Values from experiment

composition, source, elastic constant C13 [GPa]
"Mn3.019Sn0.981 (P63/mmc, 300 K)", experimental, 18.1
MoPbO4 (I41/a), experimental, 50.7
"Mg(OH)2 (P-3m1, brucite, trigonal, 300 K)", experimental, 12
MoPbO4 (I41/a), experimental, 52.8